| composition | unit cell, measured |
|---|---|
| Mn5Si3 (P63/mcm, powder, 300 K) | a = 6.913 Å, c = 4.817 Å |
| Ti5Ga4 (P63/mcm) | a = 7.861 Å, c = 5.452 Å, 16.21 Å³ per atom |